The energy gap is 1.51 eV for Cd0.9766Zn0.0234Te, 2.83 eV for Zn0.76Ga0.24N0.24O0.76, 3.67 eV for ZnS, 1.51 eV for LiZnAs, 2.81 eV for Zn₃In₂S₆ and 0.56 eV for ZnSb.